Some typical values of the band-gap energy are 0.17 eV for Dy2Mo2O7, 3.28 eV for DyCrO3, 0 eV for ErB4Rh4, 0 eV for ErNi2B2C, 3.69 eV for NaEr(MoO4)2, 2.58 eV for Er2S3, 0 eV for Er2Fe3Si5, 2.13 eV for TlErP2Se6, 0.28 eV for ErPdSb and 2.42 eV for RbEr2AsS7.